Experimental results

CdSe (F-43m, nanostructure, 0.9 nm, 77 K): Raman frequency of the CdS-like LO phonon with 30% of the Se in CdSe replaced by S; it rises with S content to 298.8 cm-1 in pure CdS (0.9 nm nanoplatelets, 77 K) | lab-measured | value 292.6 cm-1
GaAgS2 (I-42d): Frequency reached by the A1 (sulfur-only) Raman mode when all Ag is replaced by Cu; it rises smoothly with Cu content in CuxAg1-xGaS2 from 294 cm-1 in AgGaS2 (the frequency at x = 1, not a shift) | lab-measured | value 312 cm-1
HfN (Fm-3m): Lower acoustic-band Raman peak (transverse Hf vibrations near the zone boundary) under 32 GPa of compression without a pressure medium; up from 125 cm-1 at zero pressure | lab-measured | value 149 cm-1
GaSb (F-43m, film, 295 K): Frequency of the Bi-induced Raman peak assigned to the GaBi-like zone-centre optical mode (LO and TO unresolved), seen with 5.8 to 10.6% of Sb replaced by Bi and absent in pure GaSb | lab-measured | value 185 cm-1
Cs2TeCl6 (Fm-3m): Raman frequency of the A1g symmetric Te-halogen stretch with all Cl replaced by Br (Cs2TeBr6), down from 289 cm-1 in pure Cs2TeCl6 | lab-measured | value 176 cm-1
ZrGeO4 (I41/a): Raman position of the lower Bg Ge-O bending band in ZrGeO4 with 10-15% Ti substituted on the Ge site; Ti lowers it from 406.5 cm-1 in the undoped crystal | lab-measured | value 401.3 cm-1
LaGaO3 (Pnma, powder): Approximate Racah parameter B (d-d electron repulsion, which with the crystal field sets the dopant's optical levels) of Co3+ substituting for Ga in LaGa1-xCoxO3 (x below 0.1) | lab-measured | value 500 cm-1
CaAl4O7 (C2/c, powder, 123 K): Energy of the emission maximum of the Fe3+ internal d-d transition, from the 4T1 excited level down to the high-spin 6A1 ground level (not the host gap), at 123 K, for Fe3+ replacing 0.1% of the tetrahedral Al in CaAl4O7 | lab-measured | value 12653 cm-1
Ga2O3 (R-3c, film): Frequency of the upper A2u infrared TO phonon of corundum Ga2O3 with no Al; the reference for a series in which it rises as Al replaces Ga | lab-measured | value 545 cm-1
AgGaTe2 (I-42d): Transverse-optical frequency of the highest observed zone-centre E mode (mainly Li motion; its LO partner is at 360 cm-1) in chalcopyrite LiGaTe2, the end member with all the Ag of AgGaTe2 replaced by Li; the frequency itself, not a shift | lab-measured | value 340 cm-1
CdTe (F-43m, film, 300 K): Frequency of the ZnTe-like longitudinal optical (LO) phonon in Cd1-xZnxTe at x = 0.06; it rises with Zn fraction x | lab-measured | value 177 cm-1
TiO2 (P42/mnm, powder): Raman Eg mode frequency of rutile TiO2 doped with 1.5% Sb, lowered from 448 cm-1 in the undoped sample | lab-measured | value 443 cm-1
Si (Fd-3m, diamond cubic): phonon deformation potential p/(2 omega0): shift of singly-degenerate optical mode per unit [100] uniaxial strain | lab-measured | value -481 cm-1
SiO2 (P3221): Approximate frequency of the lower of two Si-O-Ge antisymmetric stretching infrared bands that appear when Ge replaces Si in alpha-quartz; it does not shift with Ge fraction over the crystals studied (x below 0.14) | lab-measured | value 930 cm-1
GaN (P63mc, nanostructure): Frequency of the Mg-N stretching local vibrational mode in Mg-doped GaN; it is absent in undoped GaN and grows stronger with Mg content | lab-measured | value 657 cm-1
TiN (Fm-3m, film): Position of the disorder-induced acoustic Raman band of rock-salt TiN with 30% of the Ti replaced by Hf; the band lies higher, at 295 cm-1, with 10% Hf | lab-measured | value 272 cm-1
Nb3Br8 (R-3m, nanostructure, 2 layers): Downshift of the highest Eg Raman mode of Nb3Br8, at 279.71 cm-1, on thinning from bulk to a bilayer (278.88 cm-1), at room temperature (bulk minus bilayer; positive means softer in the bilayer) | lab-measured | value 0.83 cm-1
SiO2 (P3221, 293 K): Frequency of the highest mixed Si-O-Ge Raman line, absent from both pure oxides, in alpha-quartz-type Si1-xGexO2 with 95.6% of Si replaced by Ge (x = 0.956) | lab-measured | value 1023.1 cm-1